Q: What resistivity has been measured for CoCrFeNiPd (Fm-3m, 300 K)?
A: 134 μΩ cm.